SiSbTe3 exhibits a bandgap of 0.6 eV. CuSeTe is a metal ($E_g$ = 0 eV). ZnCd4Te5 is known to have a bandgap of approximately 1.64 eV. Consider YCuTe2, which has a bandgap of 0.6 eV. The bandgap of Cd0.95Be0.05Te is 1.64 eV. Another example is RbCuTeS3, with a bandgap of around 1.95 eV.